Co4Sc5Si10 is a metal (E_g = 0 eV). Ba2CoO2Ag2Se2 is a semiconductor whose forbidden gap is 1.49 eV. What is the forbidden gap of ZrCo2Zn20? It has none, as it is a metal. With a forbidden gap of around 2.77 eV, Sr2CoGe2S6O is a semiconductor. For Co2Nb, the forbidden gap is zero. For YCo3B2, the forbidden gap is zero. CeCoIn5 has no forbidden gap: it is a metal. Co2Sc is a metal (E_g = 0 eV). The forbidden gap of CoSn3 is 0 eV, as it is metallic. LuCo2 has a forbidden gap of 0 eV. It is a metal.